Bandgap
- ReSi1.75: 0.15 eV
- VSi2: 0 eV
- Rh3Si5Y2: 0 eV
- UPt2Si2: 0 eV
- Si0.096Ge0.882Sn0.022: 0.74 eV
- PdSi: 0 eV
- B6Si: 0.5 eV
- K3Ta3Si2O13: 4.1 eV
- Cu2.06Zn1.02Ge0.57Si0.41Se4: 1.54 eV
- Lu2Si2O7: 7.15 eV